$E_g$(Cs2SnCl2.35Br3.65) = 3.4 eV.

BaBrF ($E_g$ = 8.3 eV) is an insulator.

The conduction band of InBr lies approximately 2.13 eV above its valence band.

Take the band gap of DyOBr to be 5.41 eV.

Cs2TiBr2I4 is known to have a band gap of 1.04 eV.

For Cs2SnCl4.86Br1.14, $E_g$ = 4.03 eV.